The conduction band of Rb2InP2S7 lies 3.23 eV above its valence band. Mercury indium sulfide (HgIn2S4) exhibits a forbidden gap of about 2.0 eV. The forbidden gap of Ag2In2GeSe6 is 1.55 eV. What is the forbidden gap of YbIn5Co? It has none, as it is a metal.